The band gap of Rh₃Y₇ is 0 eV, as it is metallic.

Ge₃Rh₅ has no band gap: it is a metal.

What is the band gap of LuRhO₃? It is about 2.2 eV.

How wide is the band gap in BiRhO₃? It's around 1.3 eV.

LuRh₄B₄ has no band gap: it is a metal.

Ce₅Rh₄ is a metal, with no band gap.

Bi₄Rh is a metal (Eg = 0 eV).

CeRh₂ is a metal, with no band gap.

CuRhO₂ is a semiconductor. Its band gap is around 1.9 eV.

CeRhIn₅ is metallic, so its band gap is 0 eV.